K2TeBr6
Band gap: 2.17 eV

CsZnDyTe3
Band gap: 2.12 eV

Sr2CaTeO6
Band gap: 3.75 eV

CoTeO4
Band gap: 2.42 eV